## BaSr(RuO3)2 (P4/mmm, film, 16 nm): Ferromagnetic moment per Ru of a Sr0.5Ba0.5RuO3 film under in-plane biaxial compression, clamped to SrTiO3(001) (in-plane lattice 3.905 A, out-of-plane 4.025 A); the value itself, not a change, with no unstrained reference measured
Measured results
value: 0.45 muB/Ru